The valence and conduction bands of CdBr2 are separated by about 4.5 eV.

With a band gap of 2.58 eV, Rb2CdP2Se6 is a semiconductor.

Cd0.9Be0.1Te and CdCl2 have band gaps of 1.72 and 6.4 eV, respectively.

Ca2CdP2 is known to have a band gap of 1.98 eV.

What is the band gap of CdAs2? It is around 1.0 eV.

C2H8CdI2N4S2 is a wide-gap material. Its band gap is 3.83 eV.

CdTiO3 exhibits a band gap of approximately 2.8 eV.

The band gap in Cu2CdGeS3.2Se0.8 amounts to approximately 1.88 eV.

Cs2CdSn3Se8 exhibits a band gap of about 2.16 eV.